The conduction band of Pb0.83Sn0.17Se lies 0.11 eV above its valence band.

NaSbSe₂ possesses a gap of around 1.3 eV.

HfS0.4Se1.6 has a 1.35 eV gap.

RbHfCuSe₃ is characterized by a gap of 1.2 eV.

SnS0.4Se1.6 is a semiconductor. Its gap is 1.41 eV.

What is the gap of Li₃Ge₃Se₆? It is about 2.08 eV.

The conduction band of beryllium selenide lies about 4.2 eV above its valence band.

Copper nickel tin selenide's gap is 1.1 eV.

The accepted value for the gap of Na₄MgSi₂Se₆ is 2.85 eV.

The accepted value for the gap of AgAsSe₂ is 0.9 eV.